Mo0.5Tc0.5 is a metal, with no bandgap. For Tc, the bandgap is zero.